Tl0.9In0.9Sn0.1Se2's gap is 1.66 eV.

Eg(Sn0.97Ni0.03O2) = 3.76 eV.

Cu₂BaSnS₄ is characterized by a gap of 1.95 eV.

CsSnBr2.01Cl0.99 has a wider gap (2.1 eV) than Cu₂FeSnS₄ (1.5 eV).

Consider Ba₈Sn₄S₁₅, which has a gap of 2.31 eV.